Experimental results

composition, source, highest zone-centre phonon [cm⁻¹]
"Mg1.76Fe0.24SiO4 (Pnma, 293 K)", lab-measured, 973
"Si (Fd-3m, at room temperature, by Raman spectroscopy)", lab-measured, 521
GdBiPt (F-43m), lab-measured, 140
"Mg0.94Fe0.06O (Fm-3m, 295 K)", lab-measured, 395.6
Co0.9Zn0.1Fe2O4 (Fd-3m), lab-measured, 683
"LuN (Fm-3m, film)", lab-measured, 273
"Sb (R-3m, 290 K)", lab-measured, 150.8
MnCO3 (R-3c), lab-measured, 1414
MgAlB4 (P6/mmm), lab-measured, 941
CoH3(CN)6 (P-31m), lab-measured, 2207
"Ni3TeO6 (R3, 4 K)", lab-measured, 693
"Ti2Nb10O29 (Cmcm, powder, 295 K)", lab-measured, 1001